| Material | E_g (eV) |
|---|---|
| AgCl | 3.2 |
| AgCrSe2 | 0.5 |